Table 2. Bandgap of some solids
Material	E_g (eV)
CuCd₂InSe₄	1.05
CuPd	0